Energy gap
- Cu₂FeSnS₄: 1.5 eV
- Ag₃CuS₂: 1.05 eV
- Cu: 0 eV
- Cu₃TiO₄: 2.15 eV
- KCu₄S₂Te: 0 eV
- Ti0.99Cu0.01O2: 3.08 eV